| Crystal | $E_g$ (eV) |
|---|---|
| NH4Zn2BO3Cl2 | 6.53 |
| B (β-rhombohedral) | 1.56 |
| Cs3BAs2 | 1.8 |
| HfB | 0 |
| NH4Be2BO3F2 | 8.12 |
| K3Ta3B2O12 | 4.0 |
| LuB2C2 | 0 |
| RuB2 | 0 |
| BaTiO3 | 3.22 |
| BaCuSF | 3.2 |